Table 3. Band gap of some solids
Material	E_g (eV)
Ca2SnO4	5.05
Ca2ZnN2	1.6
CaIr2	0
Ca5Ga2Sb6	0.43
CaBi4Ti4O15	3.36
Li3CaMnN3	1.19